Table 7. Band gap of some solids
Material	E_g (eV)
SrScCuS₃	2.24
HfSiS	0
Rb₂Hg₃Sn₂S₈	2.4
SrZnGeS₄	3.63